What is the band gap of Mo6Te8? It has none, as it is a metal. NaScTe2 is known to have a band gap of about 1.2 eV. The band gap of ZrTe3 is 0 eV, as it is metallic. With a band gap of 1.28 eV, SbTeI is a semiconductor. The band gap of Co2Ge3Te3 is approximately 0.77 eV. What is the band gap of Ge(BiTe2)2? It is 0.2 eV.